YbPO4 (I41/amd) by measurement -> elastic constant C44 87 GPa
C6H6 (Pbca, 250 K) by measurement -> elastic constant C44 1.53 GPa
Be (P63/mmc, 300 K) by measurement -> elastic constant C44 162.2 GPa
Fe0.272Ni0.728 (Fm-3m) by measurement -> elastic constant C44 119.2 GPa